Cd₄HgTe₅ has a band gap of about 1.05 eV. What is the band gap of Ba₂CdTeO₆? It is 3.3 eV. CdSnP₂ has a 1.17 eV band gap. ZnCd₄Te₅ is a semiconductor with a band gap of 1.64 eV. Another example is Hg0.8Cd0.2Te, with a band gap of 0.17 eV. CdF₂ has a 8.0 eV band gap.